The band gap is 2.6 eV for NaBiO₃, 1.8 eV for GdFe₂BiO₆, 0.24 eV for Bi1.5Sb0.5Te1.7Se1.3, 2.86 eV for Bi₁₂SnO₂₀, 0 eV for Ca₃Pd₄Bi₈ and 2.75 eV for Bi₂GaNbO₇.